LaCoGe3 is a metal, with no band gap. Lanthanum(III) chloride (LaCl3) has a band gap of about 7.0 eV. What is the band gap of La2MoO6? It is approximately 3.65 eV. Lanthanum metal (La) is a metal ($E_g$ = 0 eV). The valence and conduction bands of Li2La2Ti3O10 are separated by 3.64 eV. Consider Sr0.95La0.05TiO3, which has a band gap of around 3.02 eV. The accepted value for the band gap of CsLa2Ti2NbO10 is 3.85 eV. LaSbSe2O possesses a band gap of approximately 1.0 eV. The valence and conduction bands of La2NiO4 are separated by 4.0 eV. KLaTiO4 ($E_g$ = 4.09 eV) is a wide-gap material.